It takes around 2.2 eV to lift an electron across the forbidden gap of CsTaN2.

Nickel nitride (Ni3N) has a forbidden gap of 0 eV. It is a metal.

The forbidden gap is 8.12 eV in NH4Be2BO3F2, against 3.8 eV in Mn0.47Zn0.53SiN2.

Sodium nitrite is a wide-gap material. Its forbidden gap is about 3.14 eV.

The forbidden gap of V3N is 0 eV, as it is metallic.